InSb₂Se₄Br is a semiconductor with a band gap of approximately 1.35 eV.

Another example is EuZn₂Sb₂, with a band gap of 0.45 eV.

Uranium antimonide is a metal ($E_g$ = 0 eV).

SrPt₂Sb₂ has a band gap of 0 eV. It is a metal.

Al0.4Ga0.6Sb is a semiconductor whose band gap is 1.16 eV.

The band gap of LaAgSb₂ is 0 eV, as it is metallic.

Mg3Sb1.1Bi0.9 exhibits a band gap of 0.24 eV.

How wide is the band gap in Cs₄MnSb₂Cl₁₂? It's approximately 2.98 eV.

FeSb₂Te has a band gap of 0.27 eV.

SrCu₂Sb₂ is a metal, with no band gap.